The band gap of Ga1.04In0.96P2 is 1.9 eV.

The band gap of KAgPSe3 is 2.39 eV.

Copper selenophosphate is characterized by a band gap of 1.35 eV.

The band gap in silicon diphosphide amounts to 2.0 eV.

It takes about 0.3 eV to lift an electron across the band gap of CeOs4P12.

TlSbP2S6 is characterized by a band gap of around 2.34 eV.